Band gap
- LaFS0.25Se0.75: 2.28 eV
- SrScCuS₃: 2.24 eV
- K₂TiCu₂S₄: 2.04 eV
- LaBiSSeO: 0.5 eV
- K₂SnAs₂S₆: 1.89 eV
- WS₂: 1.35 eV